Ru2Sc is a metal, with no bandgap. The bandgap of Sc is 0 eV, as it is metallic. The bandgap of Co2Sc is 0 eV, as it is metallic. Sr2ScO3F has a bandgap of 5.38 eV.